Consider Na₂Te₃Mo₃O₁₆, which has a band gap of 2.95 eV.

For thulia (Tm₂O₃), Eg = 5.4 eV.